NaBiMoWO₈ possesses a band gap of about 3.24 eV. LaCoAsO has a band gap of 0 eV. It is a metal. Gd₃Al₅O₁₂ is an insulator whose band gap is 5.87 eV. Another example is Si₃(BiO₃)₄, with a band gap of around 4.35 eV.